Measured properties

formula	value (measured) [A/GPa]
Mg2SiO4 (Pnma): Mean shortening of the Mg-O bonds at the M2 site (mirror plane) of forsterite per GPa of hydrostatic pressure, over 0 to about 8 GPa at room temperature; positive means the bonds shorten	0.006
Al2SiO5 (P-1, powder, 300 K): Initial slope dc/dP of kyanite's lattice constant c, from the fit c = 5.572 - 0.0114 P + 0.00023 P^2 (A, GPa) in a compression run to 17.5 GPa (negative means c shrinks under pressure)	-0.0114